InCuSnS4 is a semiconductor. Its band gap is about 1.52 eV. CuS2 has a band gap of 0 eV. It is a metal. The conduction band of Ba2As2S5 lies 2.02 eV above its valence band. The band gap in Mn3As2H26S8N10 amounts to 2.46 eV.